[experimental] KLu(WO4)2 (C2/c, powder, along b, 298 to 773 K): linear thermal expansion coefficient = 3.35 10⁻⁶/K
[experimental] B6P (R-3m, powder, 298 to 1280 K): linear thermal expansion coefficient = 5.97 10⁻⁶/K